Mn0.55Zn0.45GeN2 exhibits a band gap of approximately 2.6 eV.

The band gap in lithium metagermanate amounts to 6.0 eV.

For Cu1.95Zn1.00Ge0.37Si0.64Se4, E_g = 1.78 eV.

E_g(Ag₂GeS₃) = 1.98 eV.

Hf₃Ge is a metal, with no band gap.

Mg2Ge0.6Si0.4 is a semiconductor. Its band gap is 0.75 eV.